| Material | $E_g$ (eV) |
|---|---|
| silver dimolybdate | 2.63 |
| silver metagermanate (Ag2GeO3) | 1.8 |
| copper(II) tantalate | 2.4 |
| praseodymium scandium oxide (PrScO3) | 4.74 |